Take the band gap of La2Mn2Se2O3 to be 1.38 eV.

Fe2SiSe4 is characterized by a band gap of around 0.66 eV.

Eg(AgCd2GaSe4) = 1.7 eV.

Cu2CdGeS1.6Se2.4 is a semiconductor with a band gap of approximately 1.61 eV.